With a band gap of 4.9 eV, YbNbO4 is a wide-gap material. NbSe3 has a band gap of 0 eV. It is a metal. CsCa2Nb3O10 is a wide-gap material. Its band gap is around 3.65 eV. Nb3Pb is a metallic conductor, and has no band gap. The band gap of KNb3O8 is 3.7 eV. NbTe4 is a metallic conductor, and has no band gap. NbTe2 is a metallic conductor, and has no band gap. BaNb2P2O11 is a wide-gap material. Its band gap is about 3.55 eV. For Nb2P5, the band gap is zero. PtNb has a band gap of 0 eV. It is a metal.